What is the bandgap of ytterbium rhodium silicide? It has none, as it is a metal.

For URhIn5, the bandgap is zero.

The bandgap of AgRhO2 is around 1.7 eV.

Cr3Rh is a metal, with no bandgap.